The conduction band of Ba₅Nb₄O₁₅ lies 3.8 eV above its valence band. $E_g$(K₂BaSnS₄) = 3.09 eV. Ba₂GdInSe₅ has a forbidden gap of 2.24 eV. Another example is Cu₂BaSnS₄, with a forbidden gap of 1.95 eV.